Experimental results

C5H11CuNO6 (C2/c, alpha phase, monoclinic perovskite-like I2/a, I2/a setting, 295 K) | lab-measured | unit cell a = 8.833 Å, b = 8.709 Å, c = 11.415 Å
Pr0.98Sb0.81Te1.21 (P4/nmm) | lab-measured | unit cell a = 4.359 Å, c = 9.375 Å
DyTaO4 (P2/c, powder, 300 K) | lab-measured | unit cell a = 5.129 Å
C10H6BrNO2 (P-1, 122 K) | lab-measured | unit cell 11.86 Å³ per atom
K3U3Si2O13 (P-62c, 293 K) | lab-measured | unit cell a = 9.539 Å, c = 8.339 Å, 15.65 Å³ per atom
Fe3Ge (Fm-3m, nanostructure) | lab-measured | unit cell a = 5.77 Å
Li4NCl (R-3m, powder) | lab-measured | unit cell a = 3.661 Å, c = 19.743 Å
YCo2Ge2 (I4/mmm, powder, ThCr2Si2-type tetragonal, 300 K) | lab-measured | unit cell a = 3.97 Å, c = 10.06 Å
SnS0.48Se1.52 (P-3m1) | lab-measured | unit cell c = 6.08 Å
Li2BeH4 (P21/c, 293 K) | lab-measured | unit cell 8.76 Å³ per atom
TlCu4S3 (P4/mmm, powder, 4 K) | lab-measured | unit cell a = 3.864 Å
Mg2SiPt (P63/mmc) | lab-measured | unit cell a = 4.254 Å, c = 8.542 Å, 16.73 Å³ per atom
Sr4V2Se6O21 (Fdd2, 296 K) | lab-measured | unit cell a = 12.158 Å, b = 25.161 Å, c = 12.859 Å, 14.90 Å³ per atom
Fe1.5Ni1.5(PO4)2 (P21/c, 295 K) | lab-measured | unit cell b = 4.717 Å
Y1.8Gd0.2O3 (Ia-3, nanostructure) | lab-measured | unit cell a = 10.647 Å
Pr2O2S (P-3m1, powder) | lab-measured | unit cell a = 3.973 Å
CdBiSe2Br (Pnma, 293.15 K) | lab-measured | unit cell a = 10.025 Å
Ti2PTe2 (R-3m, powder, 3R-Ta2CS2 type, hexagonal setting) | lab-measured | unit cell a = 3.639 Å, c = 28.488 Å
BaCoSiO4 (P63, powder) | lab-measured | unit cell a = 9.123 Å, c = 8.682 Å
K3YbV2O8 (P-3m1, 293 K) | lab-measured | unit cell a = 5.845 Å, c = 7.569 Å, 16.00 Å³ per atom
C5H4N2 (P-1, 298 K) | lab-measured | unit cell 10.44 Å³ per atom
TlCuZrS3 (Cmcm) | lab-measured | unit cell a = 3.726 Å, b = 13.987 Å, c = 9.783 Å
EuTa2O6 (Pnma) | lab-measured | unit cell a = 11.02 Å, b = 7.64 Å, c = 5.61 Å, 13.12 Å³ per atom
Fe0.71Ni0.29 (Im-3m, bcc (alpha)) | lab-measured | unit cell a = 2.85 Å
H6C3I3N2 (R3c, 295 K) | lab-measured | unit cell a = 12.825 Å, c = 19.445 Å, 16.49 Å³ per atom
C6H6O5N2 (P-1, 293 K) | lab-measured | unit cell 10.20 Å³ per atom
Ba4Ru3O10 (Cmce, 300 K) | lab-measured | unit cell a = 5.774 Å
C14H14Cl2N2O4Pt (C2/c, 150 K) | lab-measured | unit cell 10.99 Å³ per atom
K2Au3 (Immm) | lab-measured | unit cell a = 4.875 Å, b = 5.545 Å, c = 10.004 Å, 27.04 Å³ per atom
Yb3BrO4 (Cmcm, powder) | lab-measured | unit cell a = 4.01 Å
DyTlPd (P-62m) | lab-measured | unit cell a = 7.72 Å, c = 3.73 Å, 21.39 Å³ per atom
Ag2NiO2 (R-3m, powder, layered rhombohedral) | lab-measured | unit cell a = 2.919 Å, c = 24.031 Å